LaORuP is a metallic conductor, and has no bandgap. Nb2P5 has no bandgap: it is a metal. With a bandgap of about 2.92 eV, KAg2PS4 is a semiconductor. The bandgap in ZnPS3 amounts to 3.4 eV. What is the bandgap of P3Pd7? It has none, as it is a metal. The bandgap of GeP is 0.9 eV.